Band gap
- HoFe0.5Cr0.5O3: 1.94 eV
- Cr₃Os: 0 eV